| Crystal | E_g (eV) |
|---|---|
| MnS2 | 2.0 |
| Zn3(PS4)2 | 3.3 |
| K2ZnS2 | 3.9 |
| Ba3FeS4Cl | 1.65 |